Cu12As4S13 (I-43m) by measurement -> melting point 938 K
SrAl2(SiO4)2 (C2/c) by measurement -> melting point 1933 K
KCdF3 (Pm-3m) by measurement -> melting point 1222 K
TlDyP2Se6 (P21) by measurement -> melting point 915 K
TiCu (P4/nmm) by measurement -> melting point 1244 K
Nb5Si3 (I4/mcm) by measurement -> melting point 2788 K
TlCl (Pm-3m) by measurement -> melting point 704 K
As2S3 (P21/c) by measurement -> melting point 585 K
Cu2HgGeS4 (Pmn21, polycrystal) by measurement -> melting point 1209 K
C10H5ClF2N2OS (P-1) by measurement -> melting point 428 K
K2SO4 (P63/mmc) by measurement -> melting point 1341 K
C18H10F3NO6S4 (P-1) by measurement -> melting point 526 K